What is the bandgap of Zr0.2Ti0.8S3? It is approximately 1.19 eV. KZrCuS3 is characterized by a bandgap of about 1.4 eV. Zr75Rh25 is a metal, with no bandgap. For ZrGeTe4, Eg = 0.5 eV. Zirconium dodecaboride (ZrB12) has no bandgap: it is a metal. What is the bandgap of Zr5Si3? It has none, as it is a metal.